| Crystal | Band gap (eV) |
|---|---|
| bismuth(I) iodide | 0.14 |
| arsenous iodide | 2.08 |
| CsIO2F2 | 4.5 |
| cesium triiodide | 1.79 |
| La2IOs2 | 0 |
| zinc iodide | 4.75 |